- HgBr (I4/mmm, 295 K): Hydrostatic (not uniaxial) pressure at which tetragonal I4/mmm Hg2Br2 turns into its orthorhombic ferroelastic phase (D2h^17, doubled cell) at room temperature, from the Raman soft mode: value (lab-measured) 0.3 GPa
- PrO2 (Fm-3m, nanostructure, 295 K): Approximate pressure at which nanocrystalline fluorite PrO2 begins to change to the orthorhombic alpha-PbCl2 (cotunnite, Pnma) structure on compression at room temperature (onset of new Raman peaks, not an equilibrium boundary): value (lab-measured) 33 GPa
- NbO2 (I41/a, powder): Pressure above which alpha-NbO2 (I41/a) begins to transform to beta-NbO2 (I41) on compression at room temperature, a first-order change in the ordering of the Nb-Nb pairs: value (lab-measured) 5 GPa
- Na2Mg(CO3)2 (R-3): Approximate hydrostatic pressure at which the rhombohedral R-3 phase changes to a lower-symmetry (possibly triclinic) phase on compression at room temperature; R-3 is still seen at 13.66 GPa: value (lab-measured) 14 GPa
- BiTeI (P3m1, noncentrosymmetric ambient-pressure structure): topological quantum phase transition (band inversion near A point), from upturn of inner Fermi surface SdH frequency and phase shift of outer one: value (lab-measured) 2 GPa
- Al2CdS4 (I-4, powder, 300 K): Resistance of the cell volume of defect-chalcopyrite CdAl2S4 to hydrostatic compression: zero-pressure bulk modulus -V dP/dV from a third-order Birch-Murnaghan fit with pressure derivative 5.4: value (lab-measured) 41.2 GPa
- BaMg(CO3)2 (R-3c, 295 K): Linear modulus along the c axis under hydrostatic pressure, -c dP/dc (inverse linear compressibility; positive means c shrinks), of the R-3c phase at room temperature, below the transition at 2.32 GPa; uncertainty 2 GPa: value (lab-measured) 76 GPa
- AlHO2 (Pmn21, 295 K): Approximate pressure at which the polar P21nm structure turns into centrosymmetric Pnnm on compression (bracketed between 7.85 and 10.19 GPa): value (lab-measured) 10 GPa
- Cr2FeS4 (Fd-3m): Pressure at which cubic spinel FeCr2S4, held at 520 degC for seven days and quenched, transformed to the monoclinic Cr3S4-type phase (a treatment condition, not an equilibrium threshold): value (lab-measured) 5.5 GPa
- NaF (Fm-3m, powder, 295 K): Approximate pressure at which NaF transforms from the rock-salt (B1) to the CsCl-type (B2) structure on compression at room temperature: value (lab-measured) 28 GPa
- VSe2 (P-3m1, powder, 1T (CdI2-type) to monoclinic C2/m-I (NbTe2-type 1T'), 300 K): 1T to C2/m-I at room temperature: value (lab-measured) 15 GPa
- Ca (Fm-3m, powder): Pressure at which fcc Ca (Ca-I) transforms to bcc Ca (Ca-II) on compression at room temperature: value (lab-measured) 19.8 GPa
- InNi3 (P63/mmc): Applied pressure under which hexagonal (hP8, D0_19) Ni3In turned into the cubic cP4 (L1_2) phase when heated to high temperature; the cubic phase reverted to hexagonal on annealing at low pressure. This is the pressure of the high-temperature treatment, not an equilibrium boundary or a room-temperature transition pressure: value (lab-measured) 6.5 GPa
- YbCu2Si2 (I4/mmm, tetragonal ThCr2Si2-type): non-magnetic to magnetically ordered phase at low temperature: value (lab-measured) 8 GPa
- PbSe (Fm-3m, powder): Pressure at which PbSe starts to transform from the intermediate orthorhombic (Pnma) phase to the CsCl-type (Pm-3m) phase, on compression: value (lab-measured) 19.5 GPa
- RbEuFe4As4 (P4/mmm, powder, tetragonal 1144 type, 300 K): onset of tetragonal to half-collapsed tetragonal transition: value (lab-measured) 10 GPa
- P (R-3m): Pressure above which compressed phosphorus transforms to phase P-VI, proposed to be body-centred cubic (Im-3m). It forms on rising pressure from the simple hexagonal phase P-V (stable above 137 GPa), not directly from the rhombohedral R-3m phase: value (lab-measured) 262 GPa
- Pb2SnO4 (Pbam, Pbam to Pnam): Pbam to Pnam structural transition, observed between 10 and 12 GPa: value (lab-measured) 11 GPa
- VO2 (P21/c, monoclinic M1 to monoclinic M1', 300 K): isostructural M1 to M1' transition: value (lab-measured) 13.9 GPa
- Xe (Fm-3m, 295 K): Zero-pressure bulk modulus K0 = -V dP/dV of fcc xenon at room temperature, from a Vinet fit to cell volumes measured from 1 to 74 GPa (fitted with V0 = 235.15 A^3 per cubic cell and K' = 6.26): value (lab-measured) 4.54 GPa
- BaO2 (I4/mmm, powder, tetragonal CaC2-type to orthorhombic Cmmm, 300 K): I4/mmm to Cmmm, two-phase coexistence near this pressure: value (lab-measured) 37 GPa
- Fe3P (I-4, polycrystal): Pressure (diamond anvil cell compression, not uniaxial stress) at which the ferromagnetic hyperfine splitting of Fe has completely vanished at room temperature: value (lab-measured) 31.6 GPa
- Fe (Im-3m, 300 K): Elastic constant C13 of iron after the change from bcc to hcp (epsilon), under 15 GPa of pressure at 300 K; the value for the hcp phase itself, not a difference: value (lab-measured) 113 GPa
- CePd2Ge2 (I4/mmm, ThCr2Si2-type tetragonal): critical pressure where antiferromagnetic order vanishes: value (lab-measured) 13.8 GPa